For Ca₂CdTeO₆, the band gap is about 3.9 eV. Rh₃Te₄ is a metal (Eg = 0 eV). Eg(Cd₃In₂Te₆) = 1.16 eV. Take the band gap of silver aluminum telluride (AgAlTe₂) to be about 2.27 eV.